The band gap of Ti4Co2O is 0 eV, as it is metallic.

Ti0.995V0.005O2 exhibits a band gap of about 3.21 eV.